The band gap is 0 eV for FeGe and 2.07 eV for Cs2NaFeCl6.